| Material | E_g (eV) |
|---|---|
| BiGdO3 | 2.25 |
| tantalum dioxide fluoride | 4.1 |